LuH2 is metallic, so its band gap is 0 eV.

For LuB2Ru3, the band gap is zero.

LuCo3B2 has a band gap of 0 eV. It is a metal.

LuRh2 is a metal, with no band gap.

How wide is the band gap in Lu3NbO7? It's around 3.8 eV.

Ba3Lu4O9 is an insulator whose band gap is 5.64 eV.

The accepted value for the band gap of LuVO4 is 3.8 eV.

Lu0.5Dy0.5VO4 (Eg = 3.64 eV) is a wide-gap material.

LuFeO3 is a semiconductor. Its band gap is around 2.06 eV.

It takes 2.2 eV to lift an electron across the band gap of LuRhO3.